Niobium arsenide (NbAs) has no gap: it is a metal.

What is the gap of nickel(II) niobate? It is 2.2 eV.

Nb3Au is metallic, so its gap is 0 eV.

BaNbO(IO3)5 is a wide-gap material whose gap is approximately 3.64 eV.